Table 9. Band-gap energy of some solids
Material	Eg (eV)
silver bismuth selenide	0.6
Eu(MgBi)₂	0.3
HgBi₂S₄	1.41
silver bismuthate	0.87
Bi₂W₂O₉	3.0
bismuth thiobromide (BiSBr)	1.88
LaPdBi	0.05
Bi0.6Dy0.4VO4	2.62
ErV₂BiO₈	2.63
Bi1.5Sb0.5YO4Cl	2.1